GeS0.79Se0.21
Energy gap: 1.49 eV

In4S5
Energy gap: 0.9 eV